Values from experiment

[lab-measured] CH4N2S (P21/c, powder, 349 K): Latent heat of the pressure-induced monoclinic (P21/c) to orthorhombic (Pbcm) transition of ammonium thiocyanate at 349 K, on raising the hydrostatic pressure from 8.2 to 90 MPa (positive means heat is absorbed): value = 43 J/g
[lab-measured] Zr (P6/mmm): Enthalpy of the irreversible omega to alpha (hcp) transition in Zr with 49.6 at.% Ti, on heating at atmospheric pressure, where it runs from 425 to 470 °C. Given as the size of the heat of transition per gram of alloy; the source's text states no sign convention: value = 2.8 J/g
[lab-measured] Pu (P21/m): Heat absorbed when gamma-Pu turns to fcc delta-Pu on heating at 323 degC; only the last of the three steps from monoclinic (P21/m) alpha-Pu to fcc (positive is endothermic): value = 2.35 J/g